| composition | unit cell, measured |
|---|---|
| Fe5Si0.85Ge0.15B2 (I4/mcm) | a = 5.558 Å, c = 10.354 Å |
| Ni0.311Au0.689 (Fm-3m, nanostructure) | a = 3.94 Å |
| HfB2 (P6/mmm, powder, 300 K) | a = 3.142 Å, c = 3.477 Å |
| LiBF4 (P3121, 200 K) | a = 4.892 Å, c = 11.002 Å, 12.67 Å³ per atom |
| Co7.2Ni1.8S8 (Fm-3m) | a = 9.957 Å |
| C14H8CuF4N4O4 (P-1, 293 K) | 11.05 Å³ per atom |
| SnH16C4I4N2O2 (Pnma, 296 K) | a = 13.006 Å, b = 19.617 Å, c = 6.385 Å, 14.04 Å³ per atom |
| SrPtSi3 (I4mm, powder) | c = 9.889 Å |